As measured, Mg3Sb1.1Bi0.9 (P-3m1, trigonal La2O3-type, FTIR spectroscopy with Kramers-Kronig analysis, 300 K) is found to have a band gap of 0.2 eV. As measured, K2Sn(AsS3)2 (P-3, powder, diffuse reflectance) is found to have a band gap of 1.9 eV. As measured, In1.9Co0.1O3 (Ia-3, nanostructure, UV-visible) is found to have a band gap of 3.0 eV. As measured, HfTe5 (Cmcm, ARPES, 185 K) is found to have a band gap of 0.03 eV. SnO (P4/nmm, film, photoconduction spectroscopy) was studied experimentally, and its band gap equals 0.7 eV. WS2 (P63/mmc, film, 1 layer, UPS and inverse photoemission) was studied experimentally, and its band gap equals 2.6 eV. Cs2AgBiBr6 (Fm-3m, powder, cubic double perovskite, UV-Vis absorption) was studied experimentally, and its band gap equals 2.3 eV. As measured, CdTe (F-43m, film, temperature-dependent cathodoluminescence, 0 K) is found to have a band gap of 1.6 eV. As measured, Ba1.724H2.447Cl (P-3m1, diffuse reflectance) is found to have a band gap of 3.1 eV. TiO2 (I41/amd, powder, diffuse reflectance) was studied experimentally, and its band gap equals 3.3 eV. AgBr (Fm-3m) was studied experimentally, and its band gap equals 2.7 eV. Ta2PdS6 (C2/m, nanostructure, 3 layers) was studied experimentally, and its band gap equals 0.8 eV.